[measured] TmPd2Sn (Fm-3m, powder): unit cell = a = 6.668 Å
[measured] Cs3NbSe4 (Pnma, 293 K): unit cell = a = 10.293 Å, b = 11.909 Å, c = 10.252 Å, 39.27 Å³ per atom
[measured] As2.08Se2.28S0.64 (P21/c): unit cell = a = 4.274 Å
[measured] NaNO3 (R-3c): unit cell = a = 5.072 Å, c = 16.834 Å, 12.50 Å³ per atom
[measured] H7C2SN (Cc, 193 K): unit cell = 9.54 Å³ per atom
[measured] CsGaS2 (C2/c): unit cell = 30.83 Å³ per atom
[measured] La0.75Sr0.25Fe0.75Ni0.25O3 (R-3c, rhombohedral perovskite, hexagonal setting, 300 K): unit cell = a = 5.516 Å, c = 13.365 Å
[measured] Pb3Br2O2 (Pnma): unit cell = a = 12.248 Å, b = 5.874 Å, c = 9.81 Å, 25.20 Å³ per atom
[measured] KLu(WO4)2 (C2/c): unit cell = a = 10.576 Å, b = 10.214 Å, c = 7.487 Å
[measured] BaReH9 (P63/mmc, powder): unit cell = a = 5.287 Å, c = 9.323 Å
[measured] Cs3AlF6 (Fm-3m): unit cell = a = 9.323 Å, 20.26 Å³ per atom
[measured] La3GaI3 (I4132, 293 K): unit cell = a = 12.666 Å, 36.29 Å³ per atom
[measured] C7H9ClN (C2, 100 K): unit cell = 9.82 Å³ per atom
[measured] CaRuO3 (Pnma, powder): unit cell = a = 5.533 Å, b = 7.663 Å, c = 5.357 Å
[measured] LuMg (Pm-3m): unit cell = a = 3.7 Å, 25.33 Å³ per atom
[measured] FeAsS (P21/c): unit cell = 14.37 Å³ per atom
[measured] LiCo2P4O10F4 (C2/c, 120 K): unit cell = 12.53 Å³ per atom
[measured] CaFe2As2 (I4/mmm, powder, tetragonal ThCr2Si2-type): unit cell = a = 3.886 Å, c = 11.714 Å
[measured] CaAl2Se4 (Cccm): unit cell = b = 10.48 Å
[measured] Na2EuCO3F3 (Pbca): unit cell = a = 6.596 Å, b = 10.774 Å, c = 14.09 Å, 12.52 Å³ per atom
[measured] Na2CdH4Se2O10 (P21/c): unit cell = 11.71 Å³ per atom
[measured] SiSbPt (Pbca): unit cell = a = 6.313 Å, b = 6.335 Å, c = 11.395 Å, 18.99 Å³ per atom
[measured] CsTh2Se6 (Immm, 100 K): unit cell = a = 4.178 Å, b = 5.622 Å, c = 24.015 Å
[measured] C9H6CoN6O2 (C2/m, 200 K): unit cell = 10.87 Å³ per atom
[measured] Hf4.8V0.2Ge3 (P63/mcm): unit cell = a = 7.944 Å, c = 5.548 Å
[measured] LuFeO3 (Pnma, powder, orthorhombic perovskite, Pbnm setting): unit cell = a = 5.215 Å, b = 5.554 Å, c = 7.564 Å
[measured] H4C4S (P21, 100 K): unit cell = 11.71 Å³ per atom
[measured] Rb6Fe2O5 (C2/m): unit cell = a = 7.189 Å, b = 11.831 Å, c = 6.954 Å
[measured] Th2N2Bi (I4/mmm): unit cell = a = 4.075 Å, c = 13.62 Å
[measured] Na10Co4O9 (P-1): unit cell = 14.10 Å³ per atom
[measured] Ce5Mg41 (I4/m): unit cell = a = 14.78 Å, c = 10.43 Å, 24.77 Å³ per atom
[measured] YbNiSn (Pnma, powder): unit cell = a = 6.983 Å, b = 4.426 Å, c = 7.616 Å